TlGaSnSe₄ is a semiconductor. Its band gap is about 1.95 eV.

It takes 2.71 eV to lift an electron across the band gap of Na₂ZnSn₂S₆.

The band gap of Sn0.97Ni0.03O2 is approximately 3.76 eV.

Take the band gap of SnS0.34Se1.66 to be 1.41 eV.

With a band gap of 3.0 eV, CdSnO₃ is a semiconductor.

Consider Cu₂BaSnSe₄, which has a band gap of 1.72 eV.

$E_g$(Ag₂BaSnSe₄) = 1.42 eV.

It takes about 2.14 eV to lift an electron across the band gap of TlSn₂I₅.

It takes around 1.7 eV to lift an electron across the band gap of AgGaSnSe₄.

The accepted value for the band gap of SnSe is around 0.9 eV.